BaTa2V2O11 ($E_g$ = 2.36 eV) is a semiconductor. V6O13 and Na3VS4 have bandgaps of 0.12 and 2.1 eV, respectively. Another example is VAl(TeO4)2, with a bandgap of 2.9 eV.